YbFe2Al10 is a metal, with no band gap. For YbMnO3, the band gap is 1.35 eV.